composition & method & unit cell \\
\hline
Fe0.3Cu0.7Al2O4 (Fd-3m, nanostructure) & experiment & a = 8.1 Å \\
Li2AgSb (F-43m) & experiment & a = 6.58 Å, 17.8 Å³ per atom \\
Ti1.016Ni0.984 (P21/m) & experiment & a = 2.9 Å, b = 4.11 Å, c = 4.65 Å \\
Ba2CoSi2O7 (P-421m, 293 K) & experiment & a = 8.17 Å, c = 5.34 Å, 14.8 Å³ per atom \\
CdCuF4 (I4/mcm, 293 K) & experiment & a = 5.33 Å, c = 10.32 Å, 12.2 Å³ per atom \\
Cs3Bi2Cl9 (Pnma, 294.2 K) & experiment & a = 18.65 Å \\
CdC6O4N2H4S3 (P212121, 293 K) & experiment & a = 4.72 Å, b = 8.32 Å, c = 25.62 Å, 12.6 Å³ per atom \\
Cs2GeCl6 (Fm-3m) & experiment & a = 10.21 Å, 29.6 Å³ per atom \\
Ge3Bi2Te6 (R3m) & experiment & a = 4.21 Å, c = 61 Å, 28.4 Å³ per atom \\
RhNbO4 (P42/mnm) & experiment & c = 3.02 Å \\
Ce3Al2I2 (C2/m, 293 K) & experiment & 31.1 Å³ per atom \\
C14H20N6NiS4 (P-1, 293 K) & experiment & 11.8 Å³ per atom \\